Measured properties

| formula | value [GPa], measured |
|---|---|
| BiTeI (P3m1, powder, hexagonal layered polar ambient-pressure phase, 300 K): structural transition from the ambient-pressure P3m1 phase to a second high-pressure structure | 8 |
| PbCl2 (Pnma, powder): Zero-pressure bulk modulus B0 = -V dP/dV of cotunnite PbCl2, from an equation-of-state fit to the cell volume under pressure below the 16 GPa transition (positive: the cell shrinks as pressure rises) | 34 |